Cs2TiAg2S4 (E_g = 2.44 eV) is a semiconductor. For Ti2Nb, the band gap is zero. Ca3Ti2O7 is a wide-gap material with a band gap of 3.94 eV. Titanium trisulphide (TiS3) is known to have a band gap of 1.07 eV. Li2La2Ti3O10 is a wide-gap material with a band gap of 3.64 eV. E_g(titanium diselenide) = 0.08 eV. Ti75Nb25 is a metal, with no band gap. Titanium is a metallic conductor, and has no band gap. Ferric titanate exhibits a band gap of around 2.2 eV. Gadolinium titanate (Gd2Ti2O7) has a 3.5 eV band gap.